Some typical values of the band gap are 0.18 eV for SnTe, 2.6 eV for Ni3TeO6, 0.6 eV for CoGeTe, 1.04 eV for Cu2Ga4Te7, 0.46 eV for PbGd2Te4, 2.5 eV for Ba3GeTeS4, 0 eV for ZrTe3, 2.5 eV for Al2Te3, 4.3 eV for Te2P2O9 and 3.8 eV for TeO2.